The accepted value for the band gap of Ag2SrSiS4 is 2.08 eV. The band gap of Sr2MgSi2O7 is about 7.0 eV.